## PrPt5 (P6/mmm)
Experimental results
unit cell: a = 5.35 Å, c = 4.39 Å

## Sr3Li2 (P42/mnm, 293 K)
Experimental results
unit cell: a = 9.8 Å, c = 8.78 Å, 42.2 Å³ per atom

## Ge3Sb2O9 (P63/m)
Experimental results
unit cell: a = 7.08 Å, c = 9.56 Å, 14.8 Å³ per atom

## Cu3B7IO13 (F-43c)
Experimental results
unit cell: a = 12.02 Å, 9.0 Å³ per atom

## Ba2H3Br (P-3m1)
Experimental results
unit cell: a = 4.45 Å

## CsV4Se8ClO24 (I4, 100 K)
Experimental results
unit cell: a = 12.74 Å, c = 7.13 Å, 15.2 Å³ per atom

## HgH12C2I4N6 (P-1, 298 K)
Experimental results
unit cell: 16.2 Å³ per atom

## Bi2TeSe2 (R-3m)
Experimental results
unit cell: a = 4.22 Å, c = 29.51 Å

## Rb4U5Cl2O16 (P21/c, 296 K)
Experimental results
unit cell: 18.7 Å³ per atom

## GdSF (P4/nmm, powder)
Experimental results
unit cell: c = 6.86 Å

## KPrGeSe4 (P21, 298 K)
Experimental results
unit cell: 29.2 Å³ per atom

## Y2O3 (Ia-3)
Experimental results
unit cell: a = 10.6 Å, 14.9 Å³ per atom

## Mo3Al2C (P4132, filled beta-Mn structure, cubic, 300 K)
Experimental results
unit cell: a = 6.87 Å

## B2W (P63/mmc)
Experimental results
unit cell: a = 2.98 Å, c = 13.88 Å, 8.9 Å³ per atom

## Fe2MnGe (P63/mmc, polycrystal)
Experimental results
unit cell: a = 5.22 Å, c = 4.24 Å

## Co3P2O8 (P21/c, powder, farringtonite-type monoclinic, P21/c setting)
Experimental results
unit cell: a = 5.06 Å, b = 8.36 Å, c = 8.79 Å